With a bandgap of 2.92 eV, Na₆CdS₄ is a semiconductor. Cd0.9Be0.1Te is a semiconductor. Its bandgap is about 1.72 eV. The bandgap is 4.1 eV in CsCdBr₃, against 2.75 eV in Cd₄SiS₆. Cs₂CdSn₃Se₈ possesses a bandgap of around 2.16 eV. Going from Cd₂Hg₂Br₂S₂ to CdYb₂S₄, the bandgap rises from 2.41 eV to 2.5 eV. $E_g$(Cd₂P₂Se₆) = 2.28 eV. With a bandgap of 0.22 eV, Cd0.2945Hg0.7055Te is a narrow-gap material. Na₆Cd₇S₁₀ exhibits a bandgap of 2.62 eV.